Laboratory data

Measurements on SnBi4Te7 (P-3m1, powder) yield a unit cell of a = 4.404 Å, c = 24.067 Å.